CaAs3 has a gap of approximately 0.17 eV. As2S3 has a 2.5 eV gap. In3As2P has a 0.7 eV gap. GeAs2 has a gap of approximately 1.06 eV.